Praseodymium ruthenate is a narrow-gap material whose bandgap is around 0.25 eV. The accepted value for the bandgap of KSc(SeO3)2 is 5.4 eV. The valence and conduction bands of SmInO3 are separated by 4.12 eV. Sodium hexatitanate (Na2Ti6O13) is a wide-gap material. Its bandgap is 3.5 eV.